Reported measurements

## CuGaTe2 (I-42d)
Experimental results
bulk modulus: 51.5 GPa

## Mg0.64Fe0.36O (Fm-3m, cubic B1 (rocksalt))
Experimental results
bulk modulus: 154 GPa

## CeO2 (Fm-3m, fluorite, 300 K)
Experimental results
bulk modulus: 204 GPa

## GdAl2 (Fd-3m)
Experimental results
bulk modulus: 80 GPa

## La0.5Ca0.5MnO3 (Pnma, orthorhombic perovskite, 300 K)
Experimental results
bulk modulus: 172 GPa

## La (P63/mmc, 4-layer polytype)
Experimental results
bulk modulus: 27.9 GPa

## Ge5Te4Se (R3m)
Experimental results
bulk modulus: 45 GPa

## Ta0.25W0.75B (Cmcm)
Experimental results
bulk modulus: 340 GPa